With a band gap of 4.56 eV, Y4AlSiNO8 is a wide-gap material. AlFe has a band gap of 0 eV. It is a metal. Zr4Al3 is a metal (Eg = 0 eV). CePtAl3 is metallic, so its band gap is 0 eV. The band gap of Zr3Al is 0 eV, as it is metallic. NpAl2 has no band gap: it is a metal. The band gap of strontium dodecaaluminate (SrAl12O19) is approximately 7.6 eV. The band gap is 6.19 eV in BaAl2B2O7, against 4.7 eV in SrLiAl3N4. Zinc aluminum selenide (Eg = 3.5 eV) is a wide-gap material.